Another example is Ga0.5In0.5As, with a band gap of approximately 0.72 eV. Ga is a metal (E_g = 0 eV). The accepted value for the band gap of HgGa2S4 is 2.84 eV. The band gap in CuGaSe2 amounts to 1.68 eV. Li0.6Ag0.4GaS2 possesses a band gap of around 3.4 eV. The valence and conduction bands of CuGa3Se5 are separated by approximately 1.82 eV. Ni3Ga is a metal (E_g = 0 eV). For CuGa0.95In0.05S2, E_g = 2.41 eV. InGaZn9O12's band gap is 3.02 eV. For TlGaSn2Se6, the band gap is around 1.86 eV.